composition	value (lab-measured) [k_B]
Bi (R-3m): Formation entropy of one Bi vacancy in pure rhombohedral Bi, in units of Boltzmann's constant (positive means entropy rises), from the equilibrium defect concentration between 50 and 260 C, assuming the defects are monovacancies	0.3